Measured properties

## CoAs (Pnma)
Experimental results
unit cell: a = 5.29 Å, b = 3.49 Å, c = 5.87 Å, 13.5 Å³ per atom

## LiBH6C4O2F4 (P212121, 110 K)
Experimental results
unit cell: a = 5.06 Å, b = 9.95 Å, c = 14.69 Å, 10.3 Å³ per atom

## La2Hf0.6Zr1.4O7 (Fd-3m, 99.9% dense)
Experimental results
unit cell: a = 10.8 Å

## KAsSe2 (P1)
Experimental results
unit cell: 30.8 Å³ per atom